compound, source, unit cell
"Rb2Pd3Se4 (Fddd, powder)", measured, "a = 6.353 Å, b = 11.076 Å, c = 27.092 Å"
PbHf0.4Ti0.6Fe0.008O3 (P4mm), measured, "a = 3.99 Å, c = 4.098 Å"